| Crystal | Band gap (eV) |
|---|---|
| BTON | 1.8 |
| C₂₄H₂₆N₂O₂S₂ | 2.74 |
| FeC₂(SN)₂ | 3.2 |
| C₂₂H₂₂N₂O₂S₂ | 2.73 |
| CaSiN₂ (orthorhombic) | 4.16 |
| Ni₃ZnN | 0 |